$E_g$(Al0.9In1.1Se3) = 2.3 eV. Ce2IrIn8 is a metallic conductor, and has no band gap. AgInSe2 is a semiconductor whose band gap is 1.23 eV. LaInPt is a metal ($E_g$ = 0 eV). The valence and conduction bands of Na2In2SiS6 are separated by about 3.27 eV. Another example is Cu0.55Ag0.4InTe2, with a band gap of 0.89 eV.